Table 4. Band gap of some solids
Material	Eg (eV)
Hg₃AsS₄Br	2.43
RbZn₄As₃	0.58
NaAsSe₂	1.87
Th₃As₄	0.43